The energy gap is 3.7 eV for Cs2LiVO4 and 2.23 eV for LiCu3TiS4.